| compound | Young's modulus [GPa], measured |
|---|---|
| Ho2O3 (Ia-3, powder) | 175 |
| Ta1.05Mn1.95 (P63/mmc) | 232 |
| Ta2AlC (P63/mmc, polycrystal) | 292 |
| MgAg0.97Sb (I-4c2, 98% dense) | 45 |
| Sm2O3 (C2/m, polycrystal) | 150 |
| BiCuSeO (P4/nmm, powder, 300 K) | 79 |
| VC0.88 (Fm-3m) | 430 |
| BaZrO3 (Pm-3m) | 243 |
| RuB2 (Pmmn, polycrystal) | 366 |
| Ti0.76V0.24C (Fm-3m) | 477 |
| Sc2O3 (Ia-3) | 228 |
| Nb4AlC3 (P63/mmc) | 306 |
| Fe3C (Pnma, polycrystal, 295 K) | 191 |
| Ti3SiC2 (P63/mmc, 298 K) | 322 |
| ZnSb (Pbca, 300 K) | 81 |
| GeTe (R3m, ceramic, rhombohedral, 300 K) | 58 |
| CaF2 (Fm-3m) | 110 |
| NbV (Im-3m) | 110 |
| Ti (P63/mmc) | 114 |
| Ta0.8Zr0.2C (Fm-3m) | 520 |
| BaGa4Se7 (Pc, 289.85 K) | 58 |
| HfB2 (P6/mmm, polycrystal) | 500 |
| Ti7Nb3C7N3 (Fm-3m) | 480 |
| Pt0.779Rh0.221 (Fm-3m) | 196 |
| Mo0.760Ti0.226C0.014 (Im-3m, 295 K) | 239 |
| Ti0.54Ta0.38V0.08C (Fm-3m) | 508 |
| Ti0.9557In0.0443 (P63/mmc) | 124 |
| Ti5Si3 (P63/mcm) | 268 |
| Cu2Ga0.01Ge0.99Se3 (Imm2) | 64 |